C2ReW has a gap of 0 eV. It is a metal. Another example is tungsten(IV) sulfide, with a gap of about 1.35 eV. OsW2 has no gap: it is a metal. BiYWO6 has a 2.71 eV gap. Silver tungsten oxide (Eg = 3.21 eV) is a wide-gap material. For RhW, the gap is zero. BiFeWO6 has a 2.35 eV gap. The valence and conduction bands of Gd3WO6Cl3 are separated by around 3.65 eV. For W3Os, the gap is zero. Wolfram (W) is metallic, so its gap is 0 eV.